BaPb₃ has no band gap: it is a metal.

Ba₂SrSc₂Cu₂S₂O₅ ($E_g$ = 3.12 eV) is a wide-gap material.

BaCu₁₃ is a metal ($E_g$ = 0 eV).

Consider Ba₂FeBiS₅, which has a band gap of approximately 1.28 eV.

With a band gap of around 2.62 eV, BaIn₂Se₄ is a semiconductor.

ZnBaOS is a wide-gap material with a band gap of about 3.9 eV.

How wide is the band gap in BaTeO₃ (P21/m)? It's 3.7 eV.

BaFe₂Se₃ and BaZnSnS₄ have band gaps of 0.25 and 3.25 eV, respectively.

It takes 1.88 eV to lift an electron across the band gap of Cu₂BaGeSe₄.